Some typical values of the band gap are 1.96 eV for Cs2HgSn3Se8, 2.5 eV for MnGa2Se4, 1.93 eV for SrZnSiSe4 and 3.9 eV for CuSeO3.